Measured properties

formula, source, value [meV]
"TaSe2 (P-3m1, film, 2 layers, 5 K): Mott gap at the Fermi level of bilayer 1T-TaSe2 in its star-of-David (√13×√13) charge-density-wave state, ±8 meV; down from 109 meV in the single layer, while the trilayer has no true gap. It is not a band gap of the undistorted lattice", measured, 21
"FeSi (P213): Energy of the resonance vibration of heavy Os impurities in FeSi with 2% of the Fe replaced by Os, seen at the zone centre at both 100 and 300 K (approximate; the host's lowest zone-centre optical modes lie above 23 meV)", measured, 17